Mn3Ga has a band gap of 0 eV. It is a metal. What is the band gap of Sr2Ti0.6Mn0.4O4? It is approximately 1.8 eV. Mn5SiB2 is a metal, with no band gap. What is the band gap of Ba2Mn2Sb2O? It is 0.59 eV.